| Compound | E_g (eV) |
|---|---|
| PbSnS3 | 1.05 |
| Pb4SeBr6 | 1.6 |
| Sb2PbO6 | 3.54 |
| GePb4Se5 | 0.35 |